Cs2SnCl2.68Br3.32
Forbidden gap: 3.55 eV

CsSnCl1.5Br1.5
Forbidden gap: 2.26 eV

Cs2SnCl5.11Br0.89
Forbidden gap: 4.42 eV

caesium cadmium bromide
Forbidden gap: 4.1 eV

rubidium bromide (RbBr)
Forbidden gap: 7.4 eV

Hg3AsSe4Br
Forbidden gap: 2.1 eV